| Material | Eg (eV) |
|---|---|
| LiLa3GeS7 | 3.02 |
| LaMnO3 | 1.1 |
| LaI2 | 0 |
| CsLa2Ti2NbO10 | 3.85 |
| LiLaSiS4 | 3.71 |
| LaFS0.51Se0.49 | 2.35 |
| La2S3 | 2.8 |
| La2IOs2 | 0 |
| La3InO | 0 |
| ZnLa2Se4 | 1.86 |